BiOBr0.625I0.375
Gap: 1.84 eV

bismuth selenide iodide
Gap: 1.32 eV

BaBiClO2
Gap: 3.71 eV

Bi12TiO20
Gap: 3.1 eV